The band gap is 2.38 eV for PbGa2S4, 1.6 eV for Pb3Sb8S15, 2.39 eV for TlPb2Br0.5I4.5, 1.06 eV for CuSbPbS1.5Se1.5, 2.7 eV for Na6Pb3(PS4)4 and 2.32 eV for lead(II) iodide.